The accepted value for the bandgap of KEuGeS4 is around 1.71 eV.

GePdYb has a bandgap of 0 eV. It is a metal.